Researchers measured Sc7Cl10 (C2/m) and found that its unit cell is 23.71 Å³ per atom.

Researchers measured Al2.7FeSi2.3 (Pbcn) and found that its unit cell is b = 6.061 Å.

Researchers measured Yb3Al5O12 (Ia-3d, 293 K) and found that its unit cell is a = 11.918 Å, 10.58 Å³ per atom.

When C18H11S (P21, 298 K) is measured, the unit cell is 10.13 Å³ per atom.

Researchers measured Ba5Dy8Zn4O21 (I4/m) and found that its unit cell is a = 13.805 Å, c = 5.725 Å, 14.36 Å³ per atom.

When CsMnBr3 (P63/mmc, powder) is measured, the unit cell is a = 7.618 Å, c = 6.519 Å.

Researchers measured Zn0.22Ni0.74Pt1.04 (P4/mmm, nanostructure) and found that its unit cell is c = 3.658 Å.

When ErPdAl (Pnma, 295 K) is measured, the unit cell is a = 6.814 Å, b = 4.387 Å, c = 7.709 Å.

Researchers measured ZnRh2O4 (Fd-3m, powder) and found that its unit cell is a = 8.506 Å.

When C10H6Br2CuI4N2 (P-1, 293 K) is measured, the unit cell is 18.18 Å³ per atom.

When CaAl2O4 (P21/c) is measured, the unit cell is 12.76 Å³ per atom.

When Zr0.988Hf0.012SSe (P-3m1) is measured, the unit cell is a = 3.715 Å.

When RbAuI3 (C2/m, 295 K) is measured, the unit cell is 40.85 Å³ per atom.

When GeO2 (P42/mnm) is measured, the unit cell is a = 4.395 Å, c = 2.86 Å.

When IrSe2 (Pnma) is measured, the unit cell is a = 20.94 Å, b = 3.74 Å, c = 5.93 Å, 19.35 Å³ per atom.

When Ce4Si2S3O7 (I41/amd, 298 K) is measured, the unit cell is a = 12.054 Å, c = 14.235 Å, 16.16 Å³ per atom.

When BiOI (P4/nmm, powder) is measured, the unit cell is c = 9.153 Å.

Researchers measured LiBa4(BN2)3 (Im-3m, powder) and found that its unit cell is a = 7.88 Å.

Researchers measured CdGeO3 (C2/c) and found that its unit cell is 12.98 Å³ per atom.

Researchers measured LiCoMnO4 (Fd-3m) and found that its unit cell is a = 8.075 Å.

When ZrZnNi4 (F-43m, powder) is measured, the unit cell is a = 6.792 Å.

Researchers measured La2I5 (P21/m, 293 K) and found that its unit cell is 39.52 Å³ per atom.

When Eu2CdAs2 (Cmc21, 150 K) is measured, the unit cell is a = 4.442 Å, b = 16.847 Å, c = 7.498 Å, 28.06 Å³ per atom.

Researchers measured Rb2PbCl6 (Fm-3m) and found that its unit cell is a = 10.218 Å, 29.63 Å³ per atom.

When CdC6O4N2H4S3 (P212121, 293 K) is measured, the unit cell is a = 4.716 Å, b = 8.312 Å, c = 25.557 Å, 12.52 Å³ per atom.

Researchers measured C6H7O3N3F (P-1, 100 K) and found that its unit cell is 9.22 Å³ per atom.

Researchers measured Ni (P63/mmc, film) and found that its unit cell is a = 2.5 Å.

Researchers measured Na2Cd3P4O14 (P-1) and found that its unit cell is 12.42 Å³ per atom.

When ScBO3 (R-3c) is measured, the unit cell is a = 4.759 Å, c = 15.321 Å.

When Mn4C (Pm-3m, powder) is measured, the unit cell is a = 3.873 Å.

When Fe14Co3Ni3 (Im-3m) is measured, the unit cell is a = 2.854 Å.

When Tb2Ni2Sn (P4/mbm) is measured, the unit cell is a = 7.326 Å, c = 3.717 Å.